Values from experiment

compound, source, value [at.% Ti]
"Ta2Ni (I4/mcm, 1200 K): Solid-solubility limit of Ti in Ta2Ni at 927 °C: the greatest Ti content of the phase, in atomic percent of all atoms. It is the total over all sites and does not show that Ti replaces Ni rather than Ta", lab-measured, 17.5